The bandgap of La5Cu6O4S7 is around 2.0 eV. Going from Sc2S3 to Rb4GeP4S12, the bandgap rises from 2.8 eV to 3.0 eV. For Cu2BaSnSeS3, E_g = 1.8 eV. The bandgap of Li2NiSn3S8 is 1.35 eV. The accepted value for the bandgap of HfS1.81Te0.19 is 0.88 eV.